Another example is Cd₂Os₂O₇, with a band gap of 0.08 eV. OsTi is a metal (Eg = 0 eV).